UPt₄Ir has no band gap: it is a metal.

BaPtP is metallic, so its band gap is 0 eV.